Bandgap
- Ge0.8Si0.2: 0.86 eV
- germanium(II) sulfide: 1.65 eV
- Nb5Ge3: 0 eV
- Ge0.969Ga0.026Mo0.005O2: 4.6 eV
- Hg2GeTe4: 0.4 eV
- Nd4(GeS4)3: 2.62 eV
- germanium diarsenide: 1.06 eV
- GeBi4Te7: 0.21 eV
- Cu0.675Ga0.62Ge0.365S2: 2.24 eV
- germanium telluride: 0.7 eV